Another example is Cu₃SbSe₄, with a band gap of about 0.31 eV.

Another example is NaSbSe₂, with a band gap of around 1.3 eV.

Ba₂Sb₂O₂S₃ has a wider band gap (2.78 eV) than Cs3Bi0.96Sb1.04Br9 (2.47 eV).

PtSb₂ is a narrow-gap material whose band gap is 0.1 eV.

Mg3Sb1.2Bi0.8's band gap is 0.24 eV.